The conduction band of Rb₂MnP₂Se₆ lies 2.41 eV above its valence band. Ag₂MnSnS₄ is a semiconductor with a band gap of approximately 2.0 eV. Ca₃Mn₂O₇ has a wider band gap (1.29 eV) than BaMn₂As₂ (0.86 eV). Mn₄Si₇ (Eg = 0.6 eV) is a semiconductor. What is the band gap of Mn₂Al₃? It has none, as it is a metal. How wide is the band gap in Mg0.375Mn0.625GeN2? It's 2.7 eV. Hg0.85Mn0.15Se has a 0.41 eV band gap. Consider MnGa₂Se₄, which has a band gap of approximately 2.5 eV. KMnCuTe₂ is a semiconductor with a band gap of 0.95 eV.